RbI (Fm-3m, 298 K): Enthalpy of mixing of solid RbI0.5Br0.5 (half the I replaced by Br) from solid RbI and RbBr at 25 °C, per mole of formula units; positive means mixing absorbs heat by measurement -> value 1380 J/mol